Measured properties

As measured, HfI4 (C2/c) is found to have a unit cell of 40.23 Å³ per atom.
Nd2Mn3Sb4S12 (C2/m, 293 K) was studied experimentally, and its unit cell equals 22.25 Å³ per atom.
As measured, Dy2O3 (Ia-3, powder) is found to have a unit cell of a = 10.665 Å.
MoTe2 (P21/m, powder, 1T' monoclinic, monoclinic setting, 300 K) was studied experimentally, and its unit cell equals a = 6.328 Å, b = 3.477 Å.
Hf3Pd4P3 (Pnma) was studied experimentally, and its unit cell equals c = 9.954 Å.
As measured, YSb (Fm-3m, 293 K) is found to have a unit cell of a = 6.165 Å.
As measured, CaCoSi2O6 (C2/c) is found to have a unit cell of 11.09 Å³ per atom.
As measured, Al(FeB)2 (Cmmm, polycrystal) is found to have a unit cell of a = 2.924 Å, b = 11.033 Å, c = 2.87 Å.
As measured, Fe0.125Co0.875Ga3 (P42/mnm) is found to have a unit cell of a = 6.243 Å, c = 6.451 Å.
As measured, C5H3N2O2 (Fmmm, 293 K) is found to have a unit cell of a = 6.117 Å, b = 8.97 Å, c = 17.25 Å, 9.86 Å³ per atom.
TmMgSn (I4/mmm, powder) was studied experimentally, and its unit cell equals a = 4.332 Å, c = 15.718 Å.
Ce2CrN3 (Immm) was studied experimentally, and its unit cell equals c = 12.517 Å.
C10H8CdI2N2 (Cmmm, 210 K) was studied experimentally, and its unit cell equals a = 11.822 Å, b = 13.135 Å, c = 4.159 Å, 14.04 Å³ per atom.
As measured, CuH3C3N2 (P21/c, 294 K) is found to have a unit cell of 11.40 Å³ per atom.
As measured, UO3 (P212121) is found to have a unit cell of b = 5.466 Å.
As measured, BaGdFeCuO5 (P4/mmm) is found to have a unit cell of a = 3.895 Å, c = 7.686 Å.
As measured, Pb1.02Se0.9S0.1 (Fm-3m) is found to have a unit cell of a = 6.1 Å.
Mn2CoSn (F-43m, polycrystal) was studied experimentally, and its unit cell equals a = 6.059 Å.
As measured, CaNi2 (Fd-3m, powder, cubic Laves phase) is found to have a unit cell of a = 7.251 Å.
As measured, La0.79Y0.21H3 (Fm-3m) is found to have a unit cell of a = 5.578 Å.
As measured, VRe2O9 (Cmc21, 293 K) is found to have a unit cell of a = 5.711 Å, b = 14.699 Å, c = 8.823 Å, 15.43 Å³ per atom.
Si3N4 (P63/m, 150 K) was studied experimentally, and its unit cell equals a = 7.602 Å, c = 2.906 Å, 10.39 Å³ per atom.
As measured, CoGa2O4 (Fd-3m) is found to have a unit cell of a = 8.327 Å.
As measured, NaUH2S2O9 (P3221, 296 K) is found to have a unit cell of a = 7.028 Å, c = 12.938 Å, 12.30 Å³ per atom.
As measured, H5C5BrN2 (P21/c, 173 K) is found to have a unit cell of 11.37 Å³ per atom.
As measured, Si2H6S (Pbcn) is found to have a unit cell of a = 8.14 Å, b = 14.76 Å, c = 8.68 Å, 14.48 Å³ per atom.
As measured, C16H22Br6N2Pb (P21, 173 K) is found to have a unit cell of 12.95 Å³ per atom.
Zr0.8868Sc0.1132O1.9434 (P42/nmc, nanostructure) was studied experimentally, and its unit cell equals c = 5.121 Å.
AgGaSe2 (I-42d) was studied experimentally, and its unit cell equals a = 5.97 Å, c = 10.87 Å.
Ca3Be6B5O16F (P63/m, 153 K) was studied experimentally, and its unit cell equals a = 8.975 Å, c = 7.736 Å, 8.70 Å³ per atom.
As measured, KLi6BiO6 (R-3m) is found to have a unit cell of a = 8.416 Å, c = 7.294 Å.
As measured, SrCu2SiS4 (P3121, 296 K) is found to have a unit cell of c = 15.139 Å.